## MnSiO3 (P-1)
Experimental results
unit cell: 11.50 Å³ per atom

## SrSnO3 (Pnma)
Experimental results
unit cell: a = 5.697 Å, b = 8.052 Å, c = 5.699 Å, 13.07 Å³ per atom

## YbPdMg (Pnma)
Experimental results
unit cell: a = 7.294 Å

## RuSe2 (Pa-3)
Experimental results
unit cell: a = 5.934 Å, 17.41 Å³ per atom

## Fe2.23Ti0.77O4 (Fd-3m)
Experimental results
unit cell: a = 8.503 Å

## Co3O4 (Fd-3m, powder)
Experimental results
unit cell: a = 8.085 Å

## TcBr3 (Pmmn)
Experimental results
unit cell: a = 5.972 Å, b = 11.066 Å, c = 6.387 Å

## IrF4 (Fdd2, powder, 296 K)
Experimental results
unit cell: a = 9.64 Å

## Sr2LuRuO6 (P21/c)
Experimental results
unit cell: 13.36 Å³ per atom

## Mn2NiSn (F-43m)
Experimental results
unit cell: a = 6.1 Å

## BPO4 (I-4, powder, tetragonal, ordered low-cristobalite superstructure)
Experimental results
unit cell: a = 4.341 Å, c = 6.637 Å

## La2Rh7 (P63/mmc)
Experimental results
unit cell: a = 5.296 Å, c = 26.13 Å, 17.63 Å³ per atom